Pt0.861Cu0.139 (Fm-3m, load 9.81 N) was studied experimentally, and its Vickers hardness equals 1.28 GPa. ScF3 (Pm-3m, (111) face, load 0.3 N) was studied experimentally, and its Vickers hardness equals 2.58 GPa. As measured, Nb3B4 (Immm, load 0.29 N) is found to have a Vickers hardness of 22.5 GPa. Co2B (I4/mcm, load 0.49 N) was studied experimentally, and its Vickers hardness equals 11.3 GPa. Tb3Ga5O12 (Ia-3d) was studied experimentally, and its Vickers hardness equals 15.7 GPa. As measured, CuO (C2/c) is found to have a Vickers hardness of 2.5 GPa. As measured, AuSn (P63/mmc, polycrystal, load 1.96 N) is found to have a Vickers hardness of 1.6 GPa. As measured, LaB6 (Pm-3m, load 0.29 N) is found to have a Vickers hardness of 27.2 GPa.